LaBi₂ClO₄ has a 2.79 eV gap. $E_g$(NaBiO₃) = 2.6 eV. AgPbBiTe₃ has a 0.28 eV gap. DyBi is metallic, so its gap is 0 eV. Cd₂BiVO₆ possesses a gap of 2.78 eV. How wide is the gap in BiSCl? It's approximately 1.89 eV. Bi₂Mo₃O₁₂ is a semiconductor whose gap is 2.88 eV. The valence and conduction bands of Bi₆Fe₂Ti₃O₁₈ are separated by around 2.5 eV. For BiPd₂, the gap is zero. Bi1.5Sb0.5YO4Cl has a 2.1 eV gap.